compound	unit cell (experimental)
Ba2MgWO6 (Fm-3m, powder)	a = 8.099 Å
Zn2P3H20C4N2O12 (C2/c, 293 K)	9.18 Å³ per atom